| Compound | Forbidden gap (eV) |
|---|---|
| Tl4SnSe4 | 1.5 |
| Cu2CdGeS2.4Se1.6 | 1.75 |
| Eu4O4Se3 | 1.26 |
| Rb4GeP4Se12 | 2.0 |